[measured] NaAgO (I-4m2): unit cell = a = 9.52 Å, c = 4.599 Å, 17.37 Å³ per atom
[measured] NdZnAsO (P4/nmm, powder): unit cell = a = 4.03 Å, c = 8.949 Å
[measured] Y3Al2 (P42/mnm): unit cell = a = 8.239 Å, c = 7.648 Å
[measured] C9SF5 (P-1, 90 K): unit cell = 12.09 Å³ per atom
[measured] Zr0.83Ti0.17O2 (P42/nmc): unit cell = a = 3.576 Å, c = 5.191 Å
[measured] YFe2GeSi (I4/mmm): unit cell = a = 3.939 Å, c = 10.1 Å
[measured] MnGa2P3H4NO14 (C2/c, 293 K): unit cell = 11.68 Å³ per atom
[measured] Sb2Au (Pa-3): unit cell = a = 6.658 Å, 24.60 Å³ per atom
[measured] Sm4Co2InGe4 (C2/m, 173 K): unit cell = a = 15.634 Å, b = 4.272 Å, c = 7.113 Å
[measured] AlH4NF4 (P42/mbc): unit cell = a = 5.056 Å, c = 12.711 Å, 8.12 Å³ per atom
[measured] CoH4SO6 (Cmc21, 298 K): unit cell = a = 18.25 Å, b = 7.599 Å, c = 9.813 Å, 9.45 Å³ per atom
[measured] UNi2Sn (Fm-3m): unit cell = a = 6.485 Å, 17.05 Å³ per atom